Experimental results

Q: What sublimation enthalpy has been measured for AsS (C2/c, give or take 6.3, for a mole of As₄S₄ molecules, at 298 K, from sublimation studies)?
A: 132.6 kJ/mol.

Q: What sublimation enthalpy has been measured for CO2 (Pa-3, a mean of measurements corrected to that temperature, at 298.15 K)?
A: 24.6 kJ/mol.

Task: give the experimental result for C6H6 (Pbca, extrapolated from below the melting point, at 298 K).
Answer: sublimation enthalpy 44.7 kJ/mol